| Material | Forbidden gap (eV) |
|---|---|
| magnesium metaniobate (MgNb2O6) | 4.2 |
| Cs2MgGe3Se8 | 2.04 |
| Cd0.45Mg0.55Se | 2.82 |
| magnesium silicon phosphide | 2.03 |